CaNbO2N is a semiconductor whose energy gap is around 2.0 eV. Take the energy gap of Ca6Sb0.94Bi1.06N2 to be about 1.1 eV. The energy gap of CaSe is approximately 3.85 eV. For CaPt3P, the energy gap is zero.